formula, source, elastic constant C14 [GPa]
"Bi (R-3m, 4.2 K)", experimental, 8.4